The band gap is 3.88 eV for RbLaTa₂O₇, 2.83 eV for Cd0.5Ca0.5O, 2.48 eV for PbSbO₂I, 3.1 eV for CsHgNCl₂O₃, 4.36 eV for Ga1.8In0.2O3, 1.8 eV for TiOCl, 4.7 eV for Ca₂GdSbO₆, 0.25 eV for Pr₂Ru₂O₇, 4.3 eV for Na₂Ta₄O₁₁ and 4.09 eV for MgSn(OH)₆.